Bi₂ClIO₂ has a bandgap of 1.86 eV.

C₅H₆ClN₃O₂ is characterized by a bandgap of 2.87 eV.

Consider Re₆Se₈Cl₂, which has a bandgap of 1.58 eV.

Hg₃AsS₄Cl and BiOCl have bandgaps of 2.41 and 3.22 eV, respectively.

CsPbBr2.4Cl0.6 is a semiconductor with a bandgap of 2.41 eV.